The accepted value for the bandgap of Ba5Ta4O15 is around 3.9 eV. The accepted value for the bandgap of CsBa2GeS4Cl is 3.33 eV. BaCr2As2 is metallic, so its bandgap is 0 eV. Ba2TeO is a semiconductor whose bandgap is approximately 2.93 eV. Going from Ba3In2O5Cu2S0.5Se1.5 to K2BaSnS4, the bandgap rises from 1.44 eV to 3.09 eV.